Experimental results

CaMgNiH4 (P213, powder, cubic) by measurement -> unit cell a = 6.73 Å
Na2GeO3 (Cmc21) by measurement -> unit cell a = 10.85 Å, b = 6.21 Å, c = 4.91 Å, 13.78 Å³ per atom
Cs2InAgCl6 (Fm-3m, powder, cubic double perovskite (elpasolite), 300 K) by measurement -> unit cell a = 10.47 Å
C8H8F4I2N2 (P21/c, 90 K) by measurement -> unit cell b = 6.356 Å
C8H3ClN2 (P21/c, 296 K) by measurement -> unit cell 11.69 Å³ per atom
C5H4O3N2 (Cmc21, 298 K) by measurement -> unit cell a = 6.284 Å, b = 6.705 Å, c = 12.83 Å, 9.65 Å³ per atom
TiNiGe (Pnma, powder) by measurement -> unit cell a = 6.244 Å, b = 3.747 Å, c = 7.147 Å
CsCuBr3 (C2221) by measurement -> unit cell a = 7.666 Å, b = 12.776 Å, c = 12.653 Å, 30.98 Å³ per atom
Ag3SI (R3) by measurement -> unit cell a = 6.883 Å, c = 8.43 Å, 23.06 Å³ per atom
CaMg2 (P63/mmc) by measurement -> unit cell a = 6.253 Å, c = 10.143 Å, 28.62 Å³ per atom
Rb2B7H5O14 (P21/c, 298 K) by measurement -> unit cell 11.51 Å³ per atom
Rb4CdCl6 (R-3c) by measurement -> unit cell a = 12.442 Å, c = 15.564 Å, 31.61 Å³ per atom
FeSe (P4/nmm, powder, 295 K) by measurement -> unit cell a = 3.775 Å, c = 5.527 Å
La0.17Co4Sb11.64 (Im-3, doped, filled skutterudite, 295 K) by measurement -> unit cell a = 9.055 Å
Yb2Sn2O7 (Fd-3m) by measurement -> unit cell a = 10.308 Å
CoGa2O4 (Fd-3m) by measurement -> unit cell a = 8.325 Å
K3La(VO4)2 (P21/c, 297 K) by measurement -> unit cell a = 7.605 Å, b = 5.919 Å, c = 20.009 Å
Pr2NiO4 (Cmce) by measurement -> unit cell a = 5.404 Å, b = 12.22 Å, c = 5.578 Å, 13.16 Å³ per atom
Dy4Si2S3O7 (I41/amd) by measurement -> unit cell a = 11.698 Å, c = 13.616 Å, 14.56 Å³ per atom
NaHSeO4 (P21/c) by measurement -> unit cell 13.01 Å³ per atom
KCd13 (Fm-3c) by measurement -> unit cell a = 13.785 Å, 23.39 Å³ per atom
LiCaPb (P-6m2, 293 K) by measurement -> unit cell a = 4.933 Å, c = 10.99 Å, 25.73 Å³ per atom
Ba2LuPaO6 (Fm-3m, powder) by measurement -> unit cell a = 8.666 Å
NaLuO2 (R-3m, powder) by measurement -> unit cell a = 3.334 Å, c = 16.549 Å